Cs2AgBr2I exhibits a band gap of about 3.53 eV. The conduction band of CsIO3 lies about 4.2 eV above its valence band. Tl4CdI6 possesses a band gap of about 2.8 eV. What is the band gap of C2H8CdI2N4S2? It is 3.83 eV. It takes 1.37 eV to lift an electron across the band gap of Cu7GeSe5I. How wide is the band gap in Cs2NaYI6? It's 3.65 eV. E_g(Sn2SbSe2I3) = 1.22 eV. SnI2 exhibits a band gap of approximately 2.4 eV. With a band gap of 2.8 eV, TlI is a semiconductor. CuTe2I is known to have a band gap of around 1.2 eV.